Cs2NaVCl6 is a semiconductor with a band gap of around 2.64 eV. It takes 2.4 eV to lift an electron across the band gap of NaInSnS4.